| compound | unit cell, experimental |
|---|---|
| GdAsTe (Pnma, 153 K) | a = 7.561 Å, b = 4.051 Å, c = 9.92 Å |
| Cd0.67Mn0.33Te (F-43m) | a = 6.45 Å |
| K2TeBr4.8I1.2 (P21/c) | a = 7.62 Å, b = 7.72 Å, c = 13.22 Å |
| H2C3Se2 (P-1, 120 K) | 15.57 Å³ per atom |
| Ti7V3 (Im-3m) | a = 3.21 Å |
| Ho26Ru8In9 (P4/mbm, polycrystal) | c = 15.937 Å |
| HoPo (Fm-3m) | a = 6.2 Å, 29.79 Å³ per atom |
| Ti5Ge3 (P63/mcm) | a = 7.537 Å, c = 5.223 Å, 16.06 Å³ per atom |
| C5H6MnN2O6 (P21/c, 293 K) | 9.85 Å³ per atom |
| EuC6P2O11N3H10 (C2/c, 103 K) | 10.61 Å³ per atom |
| CH4O2N4 (P-1, 100 K) | 9.35 Å³ per atom |
| HfSiO4 (I41/amd, zircon-type tetragonal) | a = 6.572 Å, c = 5.963 Å |
| Cl (Cmce, 113 K) | a = 6.24 Å, b = 4.48 Å, c = 8.26 Å, 28.86 Å³ per atom |
| Tm4NiMg (F-43m) | a = 13.429 Å |
| CsZrCuSe3 (Cmcm, 153 K) | a = 3.903 Å |
| Zr2NiP2 (P63/mmc, powder, hexagonal Zr2NiP2 type, 300 K) | a = 3.772 Å, c = 12.886 Å |
| AgF (Fm-3m, powder, rock salt, 300 K) | a = 4.936 Å |
| ZrAs2 (Pnma) | a = 6.801 Å, b = 3.689 Å, c = 9.027 Å, 18.87 Å³ per atom |
| Cs2O (R-3m, powder) | a = 4.256 Å, c = 18.99 Å |
| Pb3V2O8 (C2) | c = 7.46 Å |
| C22F14 (P21/c) | a = 15.51 Å, b = 4.49 Å, c = 11.449 Å |
| TbO (Fm-3m, film, 10 nm, in the basal plane) | a = 4.9 Å |
| Co3P2O8 (P21/c) | 11.17 Å³ per atom |
| K3Zn2F7 (I4/mmm) | a = 4.06 Å, c = 21.171 Å, 14.54 Å³ per atom |